It takes approximately 2.62 eV to lift an electron across the band gap of Zn₂In₂S₅.

How wide is the band gap in CaMg1.42Zn0.58N2? It's 2.8 eV.

Going from SrZnSiSe₄ to zinc molybdenum oxide (ZnMoO₄), the band gap rises from 1.93 eV to 3.22 eV.

Cd0.9432Zn0.0568Te's band gap is around 1.55 eV.

MnZnTe₂ has a 2.0 eV band gap.